Band-gap energy
- In0.99Ga0.01As: 0.41 eV
- KGaSnS4: 2.1 eV
- FeGa2.724Al0.276: 0.42 eV
- YGa2: 0 eV
- Ga0.832In0.168As0.134Sb0.866: 0.56 eV
- BaGa2Sb2: 0.35 eV
- LiGa0.55In0.45Te2: 1.84 eV
- PbGa2S4: 2.38 eV
- Ga0.6In1.4Se3: 2.09 eV
- cadmium gallate: 3.5 eV